Na3Sn2ClF6 possesses a bandgap of about 3.88 eV. With a bandgap of about 3.99 eV, Ca2BN2Cl is a wide-gap material. How wide is the bandgap in CsHgNCl2O3? It's 3.1 eV. Bismuth thiochloride is a semiconductor with a bandgap of 1.89 eV. Re6Se8Cl2 has a 1.58 eV bandgap. CsPb2Cl1.77Br3.23's bandgap is 3.91 eV. Another example is common salt (NaCl), with a bandgap of 8.7 eV. It takes around 2.2 eV to lift an electron across the bandgap of Al2Ag2Bi2S3Cl8. The accepted value for the bandgap of cesium nonachlorodibismuthate (Cs3Bi2Cl9) is around 3.28 eV. The accepted value for the bandgap of Ba2B5O9Cl is 6.56 eV.